The bandgap is 3.9 eV for SrGeOS₂, 0 eV for FeGeU, 1.42 eV for GeS0.63Se0.37, 2.15 eV for Na₈Eu₂(Ge₂S₆)₂, 0 eV for CeTiGe, 2.08 eV for Ba₃Ge₂O₄Te₃, 2.3 eV for C₂₂H₁₈NPCuI, 1.36 eV for (NH₄)₂PtI₆, 3.6 eV for Zn(OH)F and 4.09 eV for MgSn(OH)₆.